Some typical values of the band gap are 1.2 eV for Cu₂Se, 1.4 eV for NaZrCuS₃, 1.52 eV for CuHgSCl, 1.63 eV for Cu₂ZnGeSe₄, 1.82 eV for CuGa₃Se₅ and 0.78 eV for Cu₂GeSe₃.